For BaSnS2, the band gap is about 2.4 eV.

With a band gap of approximately 1.22 eV, Pb0.8Sn0.2S is a semiconductor.